Another example is Pb₂V₂Se₂O₁₁, with a band gap of 2.39 eV.

CsCe₂CuSe₄ (E_g = 1.55 eV) is a semiconductor.

Ba₃SnSb₂Se₈ possesses a band gap of 0.97 eV.

How wide is the band gap in BaGa₂SnSe₆? It's about 1.95 eV.